SnSe0.9Te0.1 is a semiconductor with a band gap of 0.76 eV.

CsZnPrTe₃ (E_g = 2.12 eV) is a semiconductor.